Reported measurements

By experiment, one obtains for CaPdAl (Pbcm) a unit cell of a = 5.75 Å, b = 7.792 Å, c = 5.62 Å.
Measurements on C6H3Cl2 (C2/c, 296 K) yield a unit cell of 13.50 Å³ per atom.
By experiment, one obtains for OsB2 (Pmmn, powder, orthorhombic OsB2 type, Pmmn setting, 300 K) a unit cell of a = 4.686 Å, b = 2.873 Å, c = 4.078 Å.
Measurements on TiNI0.917 (Pmmn) yield a unit cell of a = 3.94 Å, b = 3.516 Å, c = 8.945 Å.
By experiment, one obtains for In7.091Pb1.909 (I4/mmm, 78 K) a unit cell of c = 4.498 Å.
By experiment, one obtains for CsUCuS3 (Cmcm, 153 K) a unit cell of a = 4 Å, b = 15.172 Å, c = 10.326 Å, 26.11 Å³ per atom.
By experiment, one obtains for PbC2S2N2 (C2/c) a unit cell of 18.62 Å³ per atom.
By experiment, one obtains for C24H12B2N4O4 (P-1, 173 K) a unit cell of a = 7.2 Å, b = 8.56 Å, c = 9.414 Å.